KHgSb is a narrow-gap material. Its forbidden gap is about 0.2 eV. The forbidden gap in HgIn2Se4 amounts to about 1.45 eV. What is the forbidden gap of Hg? It has none, as it is a metal. Hg3Li has no forbidden gap: it is a metal. HgBi2S4 is characterized by a forbidden gap of 1.41 eV. HfGe has no forbidden gap: it is a metal. For HfOs2, the forbidden gap is zero. Ta0.5Hf0.5N0.5O1.5 ($E_g$ = 2.27 eV) is a semiconductor. HfS1.66Se0.34 possesses a forbidden gap of about 1.73 eV. It takes 5.8 eV to lift an electron across the forbidden gap of HfO2.